Bandgap
- YbGa₅Co: 0 eV
- YbCu₂Si₂: 0 eV
- ZnCN₂: 4.32 eV
- Li₂ZnSnS₄: 2.87 eV
- Be0.6Zn0.4O: 5.01 eV
- ZnCaOS: 3.7 eV
- Mn0.47Zn0.53SiN2: 3.8 eV
- Sr(ZnN)₂: 1.6 eV
- LiZnP: 2.04 eV
- ZnPS₃: 3.4 eV